Bandgap
- Rb2TiCu2S4: 2.19 eV
- SrLa4Ti4O15: 3.82 eV